Values from experiment

- Pb2HfF8 (Pna21, 301 K): unit cell (measured) c = 5.326 Å
- La3WO6Cl3 (P63/m): unit cell (measured) a = 9.409 Å, c = 5.427 Å
- BaVPO6 (P21/c): unit cell (measured) 13.70 Å³ per atom
- CeCo2Si2 (I4/mmm): unit cell (measured) a = 3.96 Å, c = 9.78 Å, 15.34 Å³ per atom
- MgGa2 (P63/mmc): unit cell (measured) a = 4.343 Å, c = 6.982 Å, 19.01 Å³ per atom
- Tm2MnCoO6 (P21/c, powder, 295 K): unit cell (measured) b = 5.552 Å
- TlIO3 (R3m, powder, 298 K): unit cell (measured) a = 6.344 Å, c = 7.925 Å
- RbHoSe2 (R-3m, 153 K): unit cell (measured) a = 4.187 Å, c = 23.652 Å